Laboratory data

HC3I2 (P2/c, 223 K) was studied experimentally, and its unit cell equals 21.53 Å³ per atom. Na3SbS4 (P-421c, powder, tetragonal) was studied experimentally, and its unit cell equals a = 7.163 Å, c = 7.295 Å.